Measured properties

compound, source, unit cell
"Mn3Cu0.5Ga0.5N0.91 (Pm-3m, 10 K)", measured, a = 3.9 Å
"Li8La7Ge10 (Cmmm, 200 K)", measured, "a = 6.98 Å, b = 34.03 Å, c = 4.52 Å, 21.4 Å³ per atom"
KMgP (P4/nmm), measured, "a = 4.45 Å, c = 7.54 Å"
"CH4N2S (P21/c, powder, 300 K)", measured, "a = 4.24 Å, b = 7.15 Å, c = 13.01 Å"